Some typical values of the gap are 0 eV for gadolinium metal (Gd), 1.2 eV for Gd1.05Sc0.95Se3, 1.96 eV for BaGdCuSe3, 0.39 eV for Gd2CCl2, 4.7 eV for Ca2GdSbO6 and 2.25 eV for BiGdO3.